BiLi is a metal (E_g = 0 eV).

The band gap in RbBiS₂ amounts to approximately 1.36 eV.

LiBi₄Nb₃O₁₄ possesses a band gap of around 3.0 eV.

Consider BiCuTeO, which has a band gap of 0.4 eV.